Experimental results

composition & method & unit cell \\
\hline
Fe1.913Al0.087O3 (R-3c, doped, corundum-type alpha-Fe2O3) & experiment & a = 5.03 Å, c = 13.76 Å \\
CrIr3 (Fm-3m) & experiment & a = 3.8 Å \\
Eu2GeB2O8 (Pbcn, 293 K) & experiment & a = 13.56 Å, b = 4.43 Å, c = 9.33 Å, 10.8 Å³ per atom \\
Pd0.5Fe0.5 (Fm-3m, nanostructure) & experiment & a = 3.82 Å \\